What is the forbidden gap of Be₂₂Tc? It has none, as it is a metal. What is the forbidden gap of Be₂SiO₄? It is approximately 8.5 eV. FeBe₂ is a metal (E_g = 0 eV). What is the forbidden gap of UBe₁₃? It has none, as it is a metal.